Reported measurements

formula & method & magnetic order \\
\hline
TiFeO3 (R3c, with weak ferromagnetism from canting, by magnetic susceptibility and heat capacity, on a polycrystal, at low temperature) & experiment & antiferromagnetic \\
CeGaPt (Pnma, by magnetic susceptibility, at low temperature) & experiment & antiferromagnetic \\
Cr0.6Mn0.6Fe0.6Co0.6Ni0.6O4 (Fd-3m, cubic spinel, 4 K) & experiment & ferrimagnetic \\
CeB6 (Pm-3m, with k = (1/4, 1/4, 0) and (1/4, 1/4, 1/2), by neutron diffraction, at low temperature) & experiment & antiferromagnetic \\
TbCuSi (P63/mmc) & experiment & antiferromagnetic \\
NbFeTe2 (P21/c, powder, monoclinic HT phase) & experiment & ferromagnetic \\
PtSbYb (F-43m, by magnetic susceptibility and specific heat, on a single crystal, at low temperature) & experiment & antiferromagnetic \\
Pd2MnSn (Fm-3m, at low temperature) & experiment & ferromagnetic \\